Band-gap energy
- GeS0.46Se0.54: 1.36 eV
- Li2ZnGeSe4: 2.5 eV
- V2GeN: 0 eV
- SrPtGe3: 0 eV
- Cu2.03Zn1.04Ge0.66Si0.31Se4: 1.47 eV
- Mg2Ge0.8Si0.2: 0.71 eV
- SrMnGe2O6: 3.39 eV
- Nd4(GeS4)3: 2.62 eV
- Si0.046Ge0.945Sn0.009: 0.7 eV
- LaAl2Ge2: 0 eV